[experimental] PdSe2 (Pbca, 77 K): Approximate sample bias of the localized empty state at a single Se vacancy in the topmost Se layer of cleaved bulk PdSe2, in tunnelling spectra (positive means above the Fermi level); the state lies in the low-energy part of the conduction band: value = 0.5 V
[experimental] CrCl3 (P3212, film): Work function of a 76.5 nm CrCl3 flake minus that of a 5.3 nm flake (5.46 against 5.40 eV), both air-exposed and not clean; the thicker is higher, which the authors attribute to oxygen taken up at Cl vacancies: value = 0.06 V